TlMo6O17
Bandgap: 0 eV

Cu3TiO4
Bandgap: 2.15 eV

Sr2YNbO6
Bandgap: 3.9 eV

Ti0.99Sn0.01O2
Bandgap: 3.32 eV

Na2W4O13
Bandgap: 3.1 eV

GdMnO3
Bandgap: 1.2 eV